Experimental results

Researchers measured AgBi(PSe3)2 (R-3, powder, diffuse reflectance, 295 K) and found that its band gap is 1.4 eV.

When Pb3O4 (P42/mbc, film, diffuse reflectance) is measured, the band gap is 2.14 eV.

When BaZrS3 (Pnma, powder, diffuse reflectance) is measured, the band gap is 1.78 eV.

When Sr2TiO4 (I4/mmm, powder, UV-Vis against BaSO4) is measured, the band gap is 3.5 eV.

Researchers measured Bi0.5Y0.5VO4 (I41/amd, diffuse reflectance onset) and found that its band gap is 2.7 eV.

When Rb2MnP2Se6 (P21/c, powder, diffuse reflectance, 295 K) is measured, the band gap is 2.41 eV.

When In2Se3 (R3m, nanostructure, alpha, rhombohedral R3m, photoluminescence) is measured, the band gap is 1.38 eV.

Researchers measured GaP (F-43m, film, zincblende, optical transmission) and found that its band gap is 2.24 eV.

Researchers measured In0.14Ga0.86Sb (F-43m) and found that its band gap is 0.55 eV.

When GaSb0.33P0.67 (F-43m, film, room-temperature ellipsometry) is measured, the band gap is 1.7 eV.

When Fe2Mo3O8 (P63mc, polar hexagonal A2Mo3O8 (kamiokite type), optical transmittance) is measured, the band gap is 1.0 eV.

Researchers measured CaAl2S4 (Fddd, optical energy gap, 300 K) and found that its band gap is 4.63 eV.